Measured properties

composition, source, unit cell
ScPt3 (Pm-3m), lab-measured, "a = 3.95 Å, 15.5 Å³ per atom"
"H4C3NO2 (P21/c, 180 K)", lab-measured, 10.5 Å³ per atom
"Y0.667Cu3Ti4O12 (Im-3, powder, cubic double perovskite, CaCu3Ti4O12 type)", lab-measured, a = 7.38 Å
"Ir0.74Sn0.26O2 (P42/mnm, film)", lab-measured, "a = 4.55 Å, c = 3.15 Å"
"Y2Ir2O7 (Fd-3m, powder, 295 K)", lab-measured, a = 10.17 Å
BaMgP2O7 (P21/c), lab-measured, 13.5 Å³ per atom
Ba3P4 (Fdd2), lab-measured, "a = 14.85 Å, b = 18.24 Å, c = 6.15 Å, 29.7 Å³ per atom"
"PtC8S4F12 (P21/c, 150 K)", lab-measured, 14.8 Å³ per atom
"OsB2 (Pmmn, powder)", lab-measured, a = 2.87 Å
"CuBiTeO (P4/nmm, powder)", lab-measured, "a = 4.04 Å, c = 9.52 Å"
"IrF4 (Fdd2, powder, 296 K)", lab-measured, a = 9.64 Å
AsS (P21/c), lab-measured, 25.0 Å³ per atom
"K2FeH2Cl5O (Pnma, 15 K)", lab-measured, "a = 13.45 Å, b = 9.63 Å, c = 7 Å, 20.6 Å³ per atom"
SmMnPO (P4/nmm), lab-measured, "a = 3.96 Å, c = 8.59 Å"
"K2Fe3P4H4O16 (P21/c, 173 K)", lab-measured, 11.9 Å³ per atom
"Fe2H3ClO3 (Pnma, 293 K)", lab-measured, "a = 6.34 Å, b = 6.99 Å, c = 9.35 Å, 11.5 Å³ per atom"
"CuGaCr4S8 (F-43m, powder, cubic breathing pyrochlore (A-site ordered spinel), 35 K)", lab-measured, a = 9.91 Å
"Na2Zn3SnAs4 (P-3m1, 173 K)", lab-measured, "a = 4.16 Å, c = 7.51 Å"
Y2PdGe3 (P6/mmm), lab-measured, "a = 4.19 Å, c = 4 Å"
"C4H4Br (P21/c, 133 K)", lab-measured, 11.6 Å³ per atom
"Gd0.73Yb0.1Er0.02Sc0.15VO4 (I41/amd, nanostructure)", lab-measured, "a = 7.16 Å, c = 6.32 Å"
TeO3 (R-3c), lab-measured, "a = 4.9 Å, c = 13.02 Å, 11.3 Å³ per atom"
"ScN (Fm-3m, powder)", lab-measured, a = 4.5 Å
"Sm3AlO (Pm-3m, powder)", lab-measured, a = 4.83 Å
DyBRh3 (Pm-3m), lab-measured, "a = 4.17 Å, 14.5 Å³ per atom"
"K3TeF (Pm-3m, powder)", lab-measured, a = 5.25 Å
"Ca(HO)2 (P-3m1, powder, 293 K)", lab-measured, "a = 3.59 Å, c = 4.91 Å"
"Co2Fe0.5Cr0.5Si (Fm-3m, cubic L2_1 Heusler, 300 K)", lab-measured, a = 5.64 Å
NaMnH6C3S3N3O3 (P-3), lab-measured, "a = 10.13 Å, c = 6.35 Å, 14.1 Å³ per atom"
Na4FeO4 (P-1), lab-measured, 13.5 Å³ per atom
YAlGe (Cmcm), lab-measured, "a = 4.05 Å, b = 10.44 Å, c = 5.76 Å, 20.3 Å³ per atom"
"Y2S2O (P21/c, 293 K)", lab-measured, 19.2 Å³ per atom